Band gap
- PtTl2: 0 eV
- PuPt3: 0 eV
- PtNb: 0 eV
- Pt3Th7: 0 eV
- BaPtSi3: 0 eV
- Nb5OPt3: 0 eV